By experiment, one obtains for CaCuP0.4As0.6 (P63/mmc) a unit cell of a = 4.137 Å, c = 7.851 Å.